Table 7. Band gap of some solids
Material	Eg (eV)
CsCdTmTe3	2.01
CsSnCl1.5Br1.5	2.26
CsHgYSe3	2.54
CsSnBr2.01Cl0.99	2.1